It takes 1.8 eV to lift an electron across the band gap of Al0.08In1.92Se3.

In0.93Ga0.07As has a 0.48 eV band gap.

For InPt3, the band gap is zero.

For Ga0.6In1.4Se3, Eg = 2.09 eV.

The conduction band of Ca5In2Sb6 lies 0.64 eV above its valence band.

Another example is In0.7Ga0.3As, with a band gap of 0.58 eV.

LaRhIn5 is a metal (Eg = 0 eV).

Indium sesquitelluride is known to have a band gap of 1.0 eV.

The band gap of Ga0.938In0.062As0.059Sb0.941 is 0.64 eV.

Take the band gap of indium trifluoride (InF3) to be around 8.2 eV.